Neon (Ne) is known to have a band gap of approximately 21.58 eV. Neodymium(II) oxide is a metal ($E_g$ = 0 eV). $E_g$(NdCuO2) = 3.14 eV. $E_g$(neodymium hafnate (Nd2Hf2O7)) = 5.0 eV. Neodymium ditelluride (NdTe2) is a narrow-gap material whose band gap is 0.48 eV. Nd4(GeS4)3 possesses a band gap of approximately 2.62 eV. The band gap of Nd2SO2 is about 4.28 eV. Neodymium monoselenide is metallic, so its band gap is 0 eV. Neodymia (Nd2O3) is a wide-gap material whose band gap is 4.6 eV. NdOs4As12 is a metallic conductor, and has no band gap.